The conduction band of Cu3PS3Se lies about 2.06 eV above its valence band. Another example is Cu2MgSn3S8, with a forbidden gap of 1.65 eV. With a forbidden gap of 1.2 eV, Cu2S (chalcocite) is a semiconductor. The accepted value for the forbidden gap of Cu3HoS3 is 1.65 eV.